Values from experiment

In the laboratory, Dy3Nb0.5Ta0.5O7 (Fm-3m, ceramic, defect fluorite, 300 K) shows a Young's modulus of 208 GPa.
In the laboratory, TiNbCN (Fm-3m) shows a Young's modulus of 460 GPa.
According to lab measurements, CuO (C2/c, polycrystal) has a Young's modulus of 125 GPa.
According to lab measurements, BaZrS3 (Pnma) has a Young's modulus of 84 GPa.